| Crystal | Band gap (eV) |
|---|---|
| CoNi2S4 | 0 |
| Co0.3333TiS2 | 0 |
| Ca3Co4Sn13 | 0 |
| UCoAl | 0 |
| CoAl | 0 |
| C2CoTh | 0 |